Band gap
- Tl0.9In0.9Sn0.1Se2: 1.66 eV
- KInSnS4: 2.3 eV